Cr3Se4 (C2/m, polycrystal, 300 K) | experimental | resistivity 1100 μΩ cm
Sn (I41/amd, polycrystal, 273 K) | experimental | resistivity 12 μΩ cm
Na4Cs6Tl13 (Im-3, 293 K) | experimental | resistivity 625 μΩ cm
Sr(FeAs)2 (I4/mmm, along c, 295 K) | experimental | resistivity 1790 μΩ cm
CePd5Al2 (I4/mmm, polycrystal, 300 K) | experimental | resistivity 42 μΩ cm
Fe2.76Ge0.94Te2 (P63/mmc, in the basal plane, 300 K) | experimental | resistivity 300 μΩ cm
BaNi2As2 (I4/mmm, in the basal plane, 300 K) | experimental | resistivity 50 μΩ cm
U2Ni2Sn (P4/mbm, 295 K) | experimental | resistivity 350 μΩ cm
U3Sb4Rh3 (I-43d, 300 K) | experimental | resistivity 620 μΩ cm
Sr2RuO4 (I4/mmm, film, 28 nm, layered perovskite (K2NiF4 type), in the basal plane, 300 K) | experimental | resistivity 124 μΩ cm
Mn3Pt (Pm-3m, cubic L1_2, 300 K) | experimental | resistivity 65 μΩ cm
NbAs (I41md, polycrystal, 300 K) | experimental | resistivity 281 μΩ cm